What is the band gap of Bi₂TeSe₂? It is approximately 0.25 eV. The band gap is 2.08 eV in CuGaSSe, against 1.26 eV in Cu2GeS1.2Se1.8. CsSmGeSe₄ is a semiconductor with a band gap of about 2.2 eV.